Table 1. Bandgap of some solids
Material	E_g (eV)
CuBr	2.99
Cs2SnCl5.6Br0.4	3.87
Pb₇S₂Br₁₀	2.0
BiI0.3Br0.7	0.2